Laboratory data

composition, source, birefringence
"SiC (P63mc, 6-layer polytype, at 589 nm)", lab-measured, 0.043
"KSrCO3F (P-6m2, at 532 nm)", lab-measured, 0.1117